SnTe is a narrow-gap material whose band gap is 0.18 eV.

NaSnAsS4's band gap is approximately 2.17 eV.